LaIrAs has a band gap of 0 eV. It is a metal.

Ir2Ga9 is a metal, with no band gap.

What is the band gap of Ge2Ir2La? It has none, as it is a metal.

ZrIrSb exhibits a band gap of 1.9 eV.

CeIr5 has a band gap of 0 eV. It is a metal.

It takes 1.0 eV to lift an electron across the band gap of iridium(IV) selenide.